Some typical values of the bandgap are 6.6 eV for BaSi2O2N2, 5.8 eV for barium monoaluminate (BaAl2O4), 3.66 eV for Li2BaGeS4 and 1.6 eV for BaGe7P12.